Table 5. Forbidden gap of some solids
Material	$E_g$ (eV)
BiSCl	1.89
BiRhO3	1.3